Measured properties

## Mn5Ge3 (P63/mcm, in size, magnetised in the basal plane, by Hall measurements, on a single crystal)
Experimental results
anomalous hall conductivity: 233 S/cm